Another example is Rb6(PS5)(P2S10), with a band gap of approximately 2.3 eV. C3H7NO2S is a wide-gap material. Its band gap is around 4.68 eV. Sr2SnS3F2 has a 3.06 eV band gap. The accepted value for the band gap of ZnEuGeS4 is 2.26 eV.